The accepted value for the gap of LiZnN is around 1.98 eV.

Cd0.908Zn0.092Te's gap is 1.56 eV.

Na2ZnSnS4's gap is 3.1 eV.

The gap in Ba1.25Sr0.75ZnWO6 amounts to 3.34 eV.